Copper cadmium germanium sulfide (Cu2CdGeS4) has a 2.05 eV band gap.

For LaS3Y, the band gap is about 2.0 eV.

The band gap in lutetium sesquisulfide (Lu2S3) amounts to around 3.18 eV.

What is the band gap of MnTa3S6? It has none, as it is a metal.